Table 2. Band gap of some solids
Material	$E_g$ (eV)
KPb2C2O6F	3.9
Bi5O7I	2.59